Some typical values of the band gap are 3.65 eV for BaSn(PO4)2, 0.48 eV for AgPbBiSe3, 4.15 eV for CsPbCO3F, 2.47 eV for CsPbBr2.1Cl0.9, 1.48 eV for Pb3Se2Br2, 4.23 eV for PbBr2, 0 eV for Pb2Rh, 0.14 eV for SnTe(PbSe)4, 0.11 eV for Pb0.85Sn0.15Te and 2.3 eV for PbCrO4.